Table 3. Band-gap energy of some solids
Material	Eg (eV)
SrZnSnS4	2.83
K2Zn3Se4	3.0
Cd0.877Zn0.123Te	1.58
ZnGa2Se4	2.2
Ba2ZnCu2(SeO)2	2.22
Na6ZnSe4	3.0